Gap
- lithium iodide: 6.1 eV
- stannic iodate (Sn(IO3)4): 3.96 eV
- caesium iodate (CsIO3): 4.2 eV
- Sb0.4Bi0.6SeI: 1.34 eV
- (K3I)SmB12(GaS4)3: 2.35 eV
- silver orthoperiodate (Ag5IO6): 1.4 eV